Na2In2GeS6 is a wide-gap material whose bandgap is about 3.17 eV. What is the bandgap of Pb3Na? It has none, as it is a metal. What is the bandgap of Hg2Na? It has none, as it is a metal. NaEr(MoO4)2 is known to have a bandgap of around 3.69 eV. The conduction band of Na2CaV4O12 lies approximately 2.92 eV above its valence band. NaSnAsS4 has a bandgap of about 2.17 eV. For sodium antimonide (Na3Sb), the bandgap is 1.1 eV. NaBiMo1.5W0.5O8 has a bandgap of 3.13 eV. What is the bandgap of Na4MgGe2Se6? It is approximately 2.53 eV. NaTePO5's bandgap is 3.83 eV.